The band gap is 1.89 eV for In0.8Ga1.2HgSe4 and 2.7 eV for Hg3Te2Br2.